How wide is the energy gap in Cu0.88Ag0.1InTe2? It's 0.96 eV.

For indium monoantimonide (InSb), E_g = 0.17 eV.

With an energy gap of about 1.53 eV, copper indium sulfide is a semiconductor.

InAs0.66P0.34 exhibits an energy gap of approximately 0.7 eV.

How wide is the energy gap in Al0.44In0.56P? It's about 2.33 eV.

Going from indium(II) telluride to AgIn5S8, the energy gap rises from 0.22 eV to 1.8 eV.

InSb2Se4Br and indium digermanate have energy gaps of 1.35 and 4.43 eV, respectively.

For BaCu3InS4, E_g = 2.02 eV.